Table 1. Band gap of some solids
Material	$E_g$ (eV)
Re₆Se₈Cl₂	1.58
Rb₂ZrCl₄Br₂	3.78